Experimental results

According to lab measurements, GdCu2 (Imma, orthorhombic, distorted AlB2-type) has a unit cell of a = 4.32 Å, b = 6.858 Å, c = 7.33 Å.